K2Fe4O7's forbidden gap is 1.44 eV.

FeP4 possesses a forbidden gap of around 0.32 eV.

La(FeP)2 is a metallic conductor, and has no forbidden gap.

With a forbidden gap of 0.9 eV, FeSe2 is a semiconductor.